Some typical values of the band gap are 1.81 eV for Bi4ClI3O4 and 1.3 eV for CuNb3O8.